Experimental results

According to lab measurements, PrMg2 (Fd-3m) has a unit cell of a = 8.689 Å, 27.33 Å³ per atom.
According to lab measurements, Ce0.7Sn0.3O2 (Fm-3m) has a unit cell of a = 5.372 Å.
In the laboratory, Cr0.58Ta0.42N (Fm-3m, film) shows a unit cell of a = 4.26 Å.
In the laboratory, SrHgO2 (P3221) shows a unit cell of a = 3.833 Å, c = 18.99 Å, 20.14 Å³ per atom.
According to lab measurements, FeAsO4 (P21/c) has a unit cell of 12.36 Å³ per atom.
According to lab measurements, Sc(FeGe)6 (P6/mmm, powder) has a unit cell of a = 5.082 Å, c = 8.075 Å.
According to lab measurements, CaHf0.9Sc0.1O3 (Pnma) has a unit cell of a = 5.719 Å, b = 7.979 Å, c = 5.572 Å.
In the laboratory, C5H11BrN2O (P-1, 112 K) shows a unit cell of 9.05 Å³ per atom.
In the laboratory, C6H7O3NS (P21/c, 120 K) shows a unit cell of 9.46 Å³ per atom.
According to lab measurements, NaHoS2 (R-3m, powder) has a unit cell of a = 3.949 Å, c = 19.86 Å.
According to lab measurements, KSn3As3 (Pnma, 173 K) has a unit cell of a = 10.199 Å, b = 4.084 Å, c = 19.24 Å.
In the laboratory, In1.96Ni3.1Se1.18S0.72 (R-3m) shows a unit cell of a = 5.394 Å, c = 13.954 Å.
According to lab measurements, AgInTe2 (Fm-3m) has a unit cell of a = 6.02 Å.
According to lab measurements, Ca0.91Y0.09F2.09 (Fm-3m, 293 K) has a unit cell of a = 5.482 Å.
In the laboratory, Cr0.25Al0.75N (Fm-3m, film) shows a unit cell of a = 4.089 Å.
According to lab measurements, Cu20Ni39Sn41 (P63/mmc) has a unit cell of a = 4.135 Å, c = 5.181 Å.
According to lab measurements, V2CoO6 (C2) has a unit cell of 11.12 Å³ per atom.
According to lab measurements, C7HF6O5PW (P-1, 260 K) has a unit cell of 15.52 Å³ per atom.
In the laboratory, NaScCl4 (Pbcn) shows a unit cell of a = 6.188 Å, b = 15.543 Å, c = 6.367 Å, 25.52 Å³ per atom.
In the laboratory, NiH6Au2C4N6 (C2/c, 90 K) shows a unit cell of 14.01 Å³ per atom.
In the laboratory, TlU2Se6 (Immm, 100 K) shows a unit cell of a = 4.039 Å, b = 5.552 Å, c = 21.646 Å.
In the laboratory, BaMnGe (P4/nmm, powder) shows a unit cell of c = 7.893 Å.
According to lab measurements, V2Ni(PO5)2 (P21/c) has a unit cell of a = 7.269 Å, b = 7.237 Å, c = 7.445 Å.
In the laboratory, Ba3Mn2O8 (R-3m, 295 K) shows a unit cell of a = 5.711 Å, c = 21.444 Å, 15.53 Å³ per atom.
In the laboratory, C12H16Cl2CuN4O2 (P-1, 123 K) shows a unit cell of a = 3.802 Å, b = 8.014 Å, c = 12.261 Å.
In the laboratory, LaN (Fm-3m, powder) shows a unit cell of a = 5.305 Å.
In the laboratory, V0.9Nb1.1SC (P63/mmc, 293 K) shows a unit cell of a = 3.233 Å, c = 11.194 Å.
According to lab measurements, VNbTa (Im-3m) has a unit cell of a = 3.229 Å.
In the laboratory, Si2Hg6O7 (C2/m) shows a unit cell of a = 11.755 Å, b = 7.678 Å, c = 5.991 Å.
According to lab measurements, Sm3S4 (I-43d) has a unit cell of a = 8.5 Å, 21.93 Å³ per atom.
According to lab measurements, Mg2BO3F (Pnma) has a unit cell of a = 9.33 Å, b = 3.098 Å, c = 9.39 Å, 9.69 Å³ per atom.
According to lab measurements, NdP5O14 (P21/c, 270 K) has a unit cell of 12.83 Å³ per atom.